Values from experiment

[experimental] PbF2 (Fm-3m, powder): Hydrostatic pressure at which fluorite (beta) PbF2 changes irreversibly to cotunnite (alpha, Pnma) on compression: value = 0.61 GPa
[experimental] YVO4 (I41/amd, 295 K): Pressure at which zircon-type (I41/amd) YVO4 is seen to turn into scheelite (I41/a) on compression at room temperature (scheelite is retained on release, so this is not the equilibrium pressure): value = 7.5 GPa
[experimental] Cs2AgBiBr6 (Fm-3m, nanostructure): Pressure of the cubic to tetragonal transition on compression, in nanocrystals: value = 2.3 GPa
[experimental] NiO (Fm-3m, powder, distorted rock salt, low-pressure to high-pressure isostructural phase, 300 K): first-order isostructural transition with about 2.7% volume drop: value = 225 GPa